The band-gap energy is 1.49 eV for iridium triiodide, 0 eV for Nb0.6Ir0.4, 0 eV for IrTi and 0 eV for ThIr.